HoFe0.5Cr0.5O3
Band gap: 1.94 eV

cesium sodium bismuth chloride (Cs2NaBiCl6)
Band gap: 3.42 eV